LiVCuO4
Bandgap: 2.15 eV

EuCu2SiS4
Bandgap: 2.36 eV

Cu2BaGeS4
Bandgap: 2.49 eV

YBa2Cu3O6
Bandgap: 1.7 eV

BiCuSeO
Bandgap: 0.8 eV

Cu2ZnGeS4 (orthorhombic)
Bandgap: 2.1 eV

CuBS2
Bandgap: 3.61 eV

CuSbSe2
Bandgap: 1.1 eV

In2Cu0.9AgTe4
Bandgap: 0.89 eV

Cu2ZnSiS4
Bandgap: 3.04 eV